Table 6. Gap of some solids
Material	$E_g$ (eV)
Na4MgGe2Se6	2.53
NaSb	0.82
Na2Ba6Si46	0
NaAu(IO3)4	2.6